SrCdGeS₄ exhibits a band gap of 2.6 eV.

The conduction band of MnCd₄Te₅ lies 1.72 eV above its valence band.

How wide is the band gap in CdSnP₂? It's 1.17 eV.

CdTe exhibits a band gap of around 1.48 eV.

For Zn0.92Cd0.08Se, the band gap is 2.61 eV.

Li₂CdSnS₄ is characterized by a band gap of 3.26 eV.